Q: What unit cell has been measured for C3H8O2NCl (P21/c, 173 K)?
A: 9.75 Å³ per atom.

Q: What unit cell has been measured for Ca2MnAlO5 (Ima2, powder)?
A: a = 15.005 Å, b = 5.471 Å, c = 5.243 Å.

Task: give the experimental result for Sr3La2B4O12 (Pna21).
Answer: unit cell a = 7.42 Å, b = 8.78 Å, c = 16.54 Å, 12.83 Å³ per atom

Task: give the experimental result for Bi2Zr2O7 (Fm-3m).
Answer: unit cell a = 5.385 Å

Q: What unit cell has been measured for MnH8C3N2O6 (Pna21, 110 K)?
A: a = 8.932 Å, b = 7.819 Å, c = 11.693 Å, 10.21 Å³ per atom.

Task: give the experimental result for Fe1.5Mn1.5Sn0.85Sb0.15 (P63/mmc).
Answer: unit cell a = 5.532 Å, c = 4.419 Å

Task: give the experimental result for CsPbBr0.9Cl2.1 (Pnma).
Answer: unit cell a = 8.014 Å, b = 11.405 Å, c = 8.013 Å

Task: give the experimental result for LiAsO3 (C2/c).
Answer: unit cell 11.80 Å³ per atom

Q: What unit cell has been measured for BiSbO4 (C2/c)?
A: b = 4.878 Å.

Q: What unit cell has been measured for CsScB4H16 (P21/c, 293 K)?
A: 11.51 Å³ per atom.

Q: What unit cell has been measured for Lu4Zn5Ge6 (Cmc21)?
A: a = 4.179 Å, b = 18.368 Å, c = 15.05 Å, 19.25 Å³ per atom.

Task: give the experimental result for TbFe6Sn6 (Cmcm).
Answer: unit cell a = 8.92 Å, b = 18.62 Å, c = 5.39 Å, 17.22 Å³ per atom

Q: What unit cell has been measured for Pb8Sr(Si2O7)3 (R-3c, powder)?
A: a = 10.091 Å, c = 38.72 Å.

Q: What unit cell has been measured for BiCuSO (P4/nmm, powder, tetragonal ZrCuSiAs type, 300 K)?
A: a = 3.868 Å, c = 8.559 Å.

Q: What unit cell has been measured for Ag2HgI4 (I-4)?
A: a = 6.317 Å, c = 12.633 Å, 36.01 Å³ per atom.

Q: What unit cell has been measured for Sr0.99La0.01TiO3 (Pm-3m, 297 K)?
A: a = 3.905 Å.